Some typical values of the band gap are 1.26 eV for La₂PbSe₄, 0.11 eV for Pb0.85Sn0.15Te, 0 eV for TaPbS₂, 1.7 eV for PbO₂, 2.94 eV for RbPb₂Br₄I, 2.4 eV for Pb0.9Cd0.1I2, 0.2 eV for Pb0.8Sn0.2Te, 0.48 eV for AgPbBiSe₃, 2.95 eV for Pb₃Nb₄O₁₃ and 0.32 eV for PbBi₂Se₄.